KHgAs has a band gap of about 0.14 eV.

The conduction band of potassium dithioferrate lies 0.35 eV above its valence band.

For KBa2Ta3O10, the band gap is approximately 3.5 eV.

It takes 10.8 eV to lift an electron across the band gap of potassium fluoride.

K2Cu2ThS4 is a semiconductor with a band gap of 2.17 eV.

It takes 2.2 eV to lift an electron across the band gap of KSmGeSe4.

KThCuS3 and K3Li2Nb5O15 have band gaps of 2.95 and 3.2 eV, respectively.

How wide is the band gap in potassium triniobate? It's 3.7 eV.

K0.8Fe1.6Se2 ($E_g$ = 0.5 eV) is a semiconductor.